ZnCN₂
Band gap: 4.32 eV

Ni₃CuN
Band gap: 0 eV